Values from experiment

[measured] TlSb5S8 (Pc): unit cell = 25.42 Å³ per atom